Bismuth nickel oxide exhibits an energy gap of approximately 1.1 eV.

For Si3(BiO3)4, Eg = 4.35 eV.

The valence and conduction bands of Ba2FeBiS5 are separated by about 1.28 eV.

Eu(MgBi)2 exhibits an energy gap of approximately 0.3 eV.